Reported measurements

When BP (F-43m, with the zero-point energy taken out) is measured, the cohesive energy is 5.1 eV per atom.
Researchers measured Ag (Fm-3m, with the zero-point energy taken out) and found that its cohesive energy is 3 eV per atom.